| Material | Eg (eV) |
|---|---|
| NaYbSe₂ | 1.9 |
| YbNiSn | 0 |
| YbC₆ | 0 |
| ytterbium(III) sulfide (Yb₂S₃) | 2.38 |